Table 1. Band-gap energy of some solids
Material	$E_g$ (eV)
V3Sn	0
ZrSnS3	1.16